Measured properties

Task: give the experimental result for Gd0.6Y0.4PtMg (P-62m).
Answer: unit cell a = 7.351 Å, c = 4.083 Å

Task: give the experimental result for Tb4CdIr (F-43m, powder).
Answer: unit cell a = 13.596 Å